The band gap in Fe(IO3)3 amounts to approximately 2.1 eV.

RbIO3 ($E_g$ = 4.0 eV) is a wide-gap material.

Pb0.9Cd0.1I2 is a semiconductor with a band gap of 2.4 eV.

The conduction band of AsI3 lies around 2.08 eV above its valence band.

The band gap is 3.94 eV in Ga(IO3)3, against 1.78 eV in Bi4BrI3O4.